The gap is 4.5 eV for BaZr0.8Sn0.2O3, 4.9 eV for Gd2Sn2O7, 3.6 eV for SnO2 and 0 eV for Mn3Sn.